{"formula": "CsHoZnSe3 (Cmcm, 153 K)", "source": "lab-measured", "unit cell": "a = 4.128 Å, b = 15.814 Å, c = 10.897 Å, 29.64 Å³ per atom"}
{"formula": "Sr2TaO3N (I4/mmm)", "source": "lab-measured", "unit cell": "a = 4.041 Å, c = 12.607 Å"}
{"formula": "YCuS2 (Pnma)", "source": "lab-measured", "unit cell": "a = 13.453 Å, b = 3.981 Å, c = 6.291 Å, 21.06 Å³ per atom"}
{"formula": "SrAl4Ir2 (P4/ncc)", "source": "lab-measured", "unit cell": "a = 7.961 Å, c = 7.716 Å"}
{"formula": "MnH20C6S2N4O14 (P21/c, 100 K)", "source": "lab-measured", "unit cell": "9.14 Å³ per atom"}
{"formula": "C10H2Cl2O2S2 (P21/c, 100 K)", "source": "lab-measured", "unit cell": "a = 3.851 Å, b = 19.822 Å, c = 13.742 Å"}
{"formula": "Cs3UC4O16 (P-1, 100 K)", "source": "lab-measured", "unit cell": "17.69 Å³ per atom"}
{"formula": "C6H14O5 (C2, 296 K)", "source": "lab-measured", "unit cell": "7.92 Å³ per atom"}
{"formula": "Pd0.53945Ag0.46055 (Fm-3m, film)", "source": "lab-measured", "unit cell": "a = 3.975 Å"}
{"formula": "Co7Mo6 (R-3m)", "source": "lab-measured", "unit cell": "a = 4.762 Å, c = 25.615 Å, 12.90 Å³ per atom"}
{"formula": "CaPSe3 (P21/c)", "source": "lab-measured", "unit cell": "a = 6.859 Å"}
{"formula": "ScPtGa (Pnma, powder)", "source": "lab-measured", "unit cell": "a = 6.308 Å, b = 4.334 Å, c = 7.514 Å"}
{"formula": "Ca6Si6O19 (P2/c)", "source": "lab-measured", "unit cell": "14.18 Å³ per atom"}
{"formula": "UHg2 (P6/mmm)", "source": "lab-measured", "unit cell": "a = 4.99 Å, c = 3.23 Å, 23.22 Å³ per atom"}
{"formula": "Si (Ia-3)", "source": "lab-measured", "unit cell": "a = 6.636 Å, 18.26 Å³ per atom"}
{"formula": "Al2(FeSi)3 (P-1, polycrystal, 98% dense)", "source": "lab-measured", "unit cell": "a = 4.618 Å, b = 6.325 Å, c = 7.481 Å"}